Experimental results

- Eu(CdAs)2 (P-3m1): electron mass (experimental) 0.07 m_e
- AgBr (Fm-3m): electron mass (experimental) 0.28 m_e
- P (Cmce, black phosphorus (layered, puckered honeycomb), along b): electron mass (experimental) 0.13 m_e